Experimental results

SiO2 (C2221, in the basal plane, 928 K): High-frequency (electronic) permittivity of SiO2 in the beta-quartz form (P6222) at 928 K, with the field perpendicular to c (ordinary ray). This is the value for that phase itself, not a difference from C2221 tridymite by measurement -> value 2.36 dimensionless (relative permittivity)